Cu0.88Ga0.815Ge0.17S2 (E_g = 2.15 eV) is a semiconductor.

Li3GaN2 is characterized by a gap of about 4.15 eV.

Eu2Ga3Ir has a gap of 0 eV. It is a metal.

CdGa2S4 is a wide-gap material whose gap is around 3.44 eV.

The gap in LaMg6Ga6S16 amounts to 3.0 eV.

Bi2GaNbO7 is a semiconductor whose gap is 2.75 eV.